AgBiO3 and AgBi(PS3)2 have bandgaps of 0.87 and 1.7 eV, respectively. Consider Bi0.6Dy0.4VO4, which has a bandgap of 2.62 eV. The bandgap of SrPt2Bi2 is 0 eV, as it is metallic.